LaAu0.970Sb2 (P4/nmm) | experimental | unit cell a = 4.435 Å, c = 10.465 Å
CeO2 (Fm-3m, powder) | experimental | unit cell a = 5.4 Å
TaNb3(CuO3)4 (C2/m) | experimental | unit cell a = 9.506 Å, b = 8.451 Å, c = 6.781 Å
VGaRu2 (Fm-3m) | experimental | unit cell a = 5.989 Å